CdFe2O4 has a band gap of 2.3 eV. It takes about 2.1 eV to lift an electron across the band gap of MnCdTe2.